Experimental results

formula, source, value [muB per Os atom]
"FeCo (Pm-3m, polycrystal, 300 K): Induced 5d spin moment on each Os impurity atom in Permendur (Fe49Co49V2) doped with 3% Os, at 300 K and 6 T; positive means parallel to the host's magnetisation", lab-measured, 0.5